The bandgap is 2.17 eV in Li2MnO3, against 0.4 eV in lithium nickel oxide.